| Compound | E_g (eV) |
|---|---|
| U₃Bi₄Ni₃ | 0.1 |
| URuAl | 0 |
| UPt₂Sn | 0 |
| UPt₅ | 0 |
| U₂Pt₂In | 0 |
| PrVO₄ | 3.06 |
| V₃B₂ | 0 |
| VS₄ | 1.0 |
| V₃In | 0 |
| V₃As | 0 |